Take the band gap of C₁₆H₂₂Cl₆F₂N₂Sn to be approximately 4.24 eV. What is the band gap of Mg₂SnS₄? It is 2.05 eV. How wide is the band gap in K₂Na₂Sn₃S₈? It's 2.38 eV. $E_g$(Cu₄SnS₄) = 0.92 eV. Consider SnTe, which has a band gap of around 0.18 eV. BaSnO₃ ($E_g$ = 3.1 eV) is a wide-gap material.